Laboratory data

Experiments find that SrPrCuS3 (Pnma, polycrystal) has a unit cell of a = 11.121 Å, b = 4.095 Å, c = 11.528 Å.
Experiments find that BaFe2(PO4)2 (R-3, 293 K) has a unit cell of a = 4.873 Å, c = 23.368 Å.
Experiments find that Cs2Sn0.97In0.03I5.97 (Fm-3m) has a unit cell of a = 11.632 Å.
Experiment gives CrSb (P63/mmc, NiAs-type hexagonal) a unit cell of c = 5.46 Å.
Experiments find that Pr3MnBi5 (P63/mcm, 193 K) has a unit cell of a = 9.585 Å, c = 6.431 Å, 28.43 Å³ per atom.
Experiment gives Er2CoGa8 (P4/mmm) a unit cell of c = 10.964 Å.
Experiment gives Rb2PdC2 (P-3m1, powder, 298 K) a unit cell of a = 5.357 Å, c = 5.289 Å.
Experiment gives CeO2 (Fm-3m, powder) a unit cell of a = 5.4 Å.
Experiments find that La0.75Y0.25FeO3 (Pnma) has a unit cell of a = 5.556 Å, b = 7.81 Å, c = 5.494 Å.
Experiment gives Mo3Sb7 (Im-3m, polycrystal) a unit cell of a = 9.568 Å.
Experiments find that NdH3C3O6 (R3m, 296 K) has a unit cell of a = 10.592 Å, c = 4.064 Å, 10.12 Å³ per atom.
Experiments find that CaZn2Sb2 (P-3m1) has a unit cell of a = 4.441 Å, c = 7.464 Å, 25.50 Å³ per atom.
Experiment gives BaY2NiO5 (Immm, 294 K) a unit cell of a = 3.761 Å, b = 5.761 Å, c = 11.323 Å, 13.63 Å³ per atom.
Experiment gives BaCo2As6H4O14 (Pnma, 293 K) a unit cell of a = 17.979 Å, b = 13.939 Å, c = 5.99 Å, 13.90 Å³ per atom.
Experiments find that Mn0.9Pd0.1CoGe (P63/mmc, 295 K) has a unit cell of a = 4.081 Å, c = 5.286 Å.
Experiment gives Br (Cmce, powder, 5 K) a unit cell of a = 6.567 Å, b = 4.468 Å, c = 8.694 Å.
Experiment gives Nb3.82Ge0.18 (Pm-3n) a unit cell of a = 5.23 Å.
Experiments find that RbCrP2O7 (P21/c, 298 K) has a unit cell of 13.28 Å³ per atom.
Experiment gives LiMoP2O7 (P21) a unit cell of 12.40 Å³ per atom.
Experiments find that La3HfBi5 (P63/mcm, 293 K) has a unit cell of a = 9.751 Å, c = 6.509 Å, 29.77 Å³ per atom.
Experiments find that CuRh2Se4 (Fd-3m, ceramic, cubic spinel) has a unit cell of a = 10.27 Å.
Experiments find that PbCSNCl (Pnma, 293 K) has a unit cell of a = 10.166 Å, b = 4.255 Å, c = 9.589 Å, 20.74 Å³ per atom.
Experiment gives YBrO (P4/nmm) a unit cell of a = 3.845 Å, c = 8.255 Å.
Experiments find that Hg3AsS4Br (P63mc, 293 K) has a unit cell of a = 7.437 Å, c = 9.347 Å.